Experimental results

compound & method & unit cell \\
\hline
Ag2Nb4O11 (R3c) & experiment & c = 37.045 Å \\
K2TeW3O12 (P21/c) & experiment & 15.08 Å³ per atom \\